Values from experiment

AlNi (Pm-3m): Approximate binding energy between a dilute In solute on an Al site and a neighbouring Ni vacancy in B2 NiAl (positive means attraction), quoted from Bai and Collins's 1999 measurement by measurement -> value 0.2 eV
CuI (F-43m, zincblende, 300 K): bowing of excitonic E0 transition, E0 = linear - b x(1-x) by measurement -> value 0.5 eV
Pt (Fm-3m): Formation energy of one Pt vacancy in platinum (positive: costs energy), from Jackson's 1965 quenching experiments by measurement -> value 1.51 eV
CaF2 (Fm-3m, powder, 293 K): Photon energy of the higher of two narrow Mn2+ 3d5 to 3d4 4s excitation bands inside the band gap of CaF2, at 293 K, in a series with 0.01-2.47 wt% Mn in the starting mixture by measurement -> value 8.6 eV